Values from experiment

Measurements on BaH2O2 (P21/c, 10 K) yield a unit cell of 12.35 Å³ per atom. Measurements on EuZn2P2 (P-3m1, trigonal CaAl2Si2-type) yield a unit cell of a = 4.087 Å. By experiment, one obtains for BaAl2Si2 (Pnma, 298 K) a unit cell of a = 10.07 Å, b = 4.234 Å, c = 10.866 Å, 23.16 Å³ per atom. Measurements on RbFeCl4 (Pnma, 293 K) yield a unit cell of a = 11.224 Å, b = 7.138 Å, c = 9.31 Å, 31.08 Å³ per atom. Measurements on C7H5Br2NO2 (P-1, 293 K) yield a unit cell of 12.35 Å³ per atom. Measurements on EuH4C6N9O2 (P21/c, 293 K) yield a unit cell of 13.68 Å³ per atom. Measurements on FeNiPt2 (P4/mmm) yield a unit cell of c = 3.64 Å. By experiment, one obtains for PbSiO3 (P2/c) a unit cell of a = 11.195 Å, b = 7.037 Å.